With a band gap of around 6.0 eV, Sc2O3 is an insulator.

ScS has no band gap: it is a metal.